## CoV2O4 (Fd-3m, powder, 295 K)
Measured results
bulk modulus: 178 GPa

## Bi2Se3 (R-3m, powder)
Measured results
bulk modulus: 32.9 GPa

## ZrSiS (P4/nmm, tetragonal PbFCl-type)
Measured results
bulk modulus: 141 GPa

## GdFe2 (Fd-3m, powder)
Measured results
bulk modulus: 104 GPa

## Nb0.28Mo0.72 (Im-3m, 298 K)
Measured results
bulk modulus: 235.8 GPa

## KH (Fm-3m, powder)
Measured results
bulk modulus: 15.6 GPa

## MgSiO3 (Pbca)
Measured results
bulk modulus: 107.6 GPa

## Mg0.2Fe0.8O (Fm-3m, NaCl-type cubic, 300 K)
Measured results
bulk modulus: 148 GPa

## Mg0.73Fe0.27O (Fm-3m, cubic B1 (rocksalt))
Measured results
bulk modulus: 153 GPa

## CaMn2Bi2 (P-3m1, trigonal La2O3-type, 296 K)
Measured results
bulk modulus: 38.6 GPa

## PbS (Fm-3m, 295 K)
Measured results
bulk modulus: 58.6 GPa

## Cu2OSeO3 (P213, cubic)
Measured results
bulk modulus: 74.8 GPa

## MnGa2Se4 (I-4, low-pressure tetragonal phase)
Measured results
bulk modulus: 44 GPa

## BaSi2 (Pnma, powder)
Measured results
bulk modulus: 27.94 GPa

## CaMg(CO3)2 (R-3)
Measured results
bulk modulus: 94.8 GPa

## HoH3 (P-3c1)
Measured results
bulk modulus: 87 GPa

## Mg0.997Al1.998Cr0.002Zn0.003O4 (Fd-3m)
Measured results
bulk modulus: 192 GPa

## V4GaS8 (F-43m, 295 K)
Measured results
bulk modulus: 116.3 GPa

## FeTiO3 (R3c, powder)
Measured results
bulk modulus: 182 GPa

## Sb2Se3 (Pnma, powder)
Measured results
bulk modulus: 32.7 GPa

## Nd (P63/mmc)
Measured results
bulk modulus: 32.9 GPa

## BaFe2As2 (Fmmm, powder, orthorhombic, 33 K)
Measured results
bulk modulus: 82.9 GPa

## FeF2 (P42/mnm)
Measured results
bulk modulus: 100 GPa

## IrTe2 (Pa-3, powder)
Measured results
bulk modulus: 126 GPa